Experimental results

[measured] SiNi (Pnma, polycrystal): Kraut-Kennedy coefficient C (±0.2) of MnP-type NiSi in Tm = T0[1 + C(V0 − V)/V0], fitted to melting points measured up to about 12 GPa with T0 fixed at 1275 K and V from the room-temperature equation of state; positive means that the melting point rises with compression: value = 3.5 1